Experimental results

[experimental] EuGaGe (P63/mmc, 292 K): unit cell = a = 4.265 Å, c = 18.041 Å, 23.68 Å³ per atom
[experimental] Na2ThS3O18 (P21/c): unit cell = 15.35 Å³ per atom
[experimental] RbSb2F7 (P21/c): unit cell = 18.00 Å³ per atom
[experimental] SrSn0.95Fe0.05O3 (Pnma): unit cell = a = 5.701 Å, b = 8.063 Å, c = 5.702 Å
[experimental] ZnO (Fm-3m, polycrystal): unit cell = a = 4.277 Å
[experimental] Ba0.92Gd0.08SnO3 (Pm-3m, film): unit cell = a = 4.12 Å
[experimental] Cs2CuBr4 (Pnma): unit cell = a = 10.168 Å, b = 7.954 Å, c = 12.914 Å, 37.30 Å³ per atom
[experimental] AmPd3 (Pm-3m, powder): unit cell = a = 4.158 Å
[experimental] V2P3O12 (P21/c): unit cell = 12.20 Å³ per atom
[experimental] Ba0.7Sr0.3TiO3 (P4mm, ceramic, tetragonal perovskite): unit cell = a = 3.974 Å, c = 3.988 Å
[experimental] As2O5 (P212121): unit cell = a = 4.626 Å, b = 8.45 Å, c = 8.646 Å, 12.07 Å³ per atom
[experimental] VTeO4 (P21/c): unit cell = a = 5.099 Å, b = 4.934 Å, c = 12.672 Å
[experimental] H3C2O2 (P21/c, 273 K): unit cell = 9.92 Å³ per atom
[experimental] Bi0.96Lu0.04FeO3 (R3c): unit cell = a = 5.575 Å, c = 13.86 Å
[experimental] C5H8O3N4 (P21/c, 120 K): unit cell = 9.18 Å³ per atom
[experimental] Pb0.67Cd0.33F2 (Fm-3m): unit cell = a = 5.755 Å